Experimental results

As measured, Ti2Cu3 (I4/mmm) is found to have a unit cell of a = 3.14 Å, c = 13.962 Å, 13.77 Å³ per atom.

As measured, Pb3Fe2WO9 (Pm-3m, powder, cubic perovskite, simple subcell, 295 K) is found to have a unit cell of a = 3.979 Å.

Na3VF6 (P21/c) was studied experimentally, and its unit cell equals a = 5.513 Å, b = 5.721 Å.

TlH2C6S4Br4N2 (Pnma, 120 K) was studied experimentally, and its unit cell equals a = 10.024 Å, b = 16.387 Å, c = 9.035 Å, 19.53 Å³ per atom.

As measured, H3C5SeN3 (P21/c, 173 K) is found to have a unit cell of 11.65 Å³ per atom.

K3CO3F (R-3c) was studied experimentally, and its unit cell equals a = 7.418 Å, c = 16.392 Å, 16.27 Å³ per atom.

C2H3ON (P21/c, 123 K) was studied experimentally, and its unit cell equals 8.28 Å³ per atom.

As measured, Ni2Si (Pnma, powder) is found to have a unit cell of b = 3.728 Å.

TbHg (Pm-3m) was studied experimentally, and its unit cell equals a = 3.678 Å, 24.88 Å³ per atom.

As measured, Be22Re (Fd-3m, powder, cubic ZrZn22 type, 300 K) is found to have a unit cell of a = 11.568 Å.

H12C4N5Cl (P21/c, 100 K) was studied experimentally, and its unit cell equals 9.57 Å³ per atom.

CsPO2F2 (Pnma) was studied experimentally, and its unit cell equals a = 8.437 Å, b = 6.796 Å, c = 8.06 Å.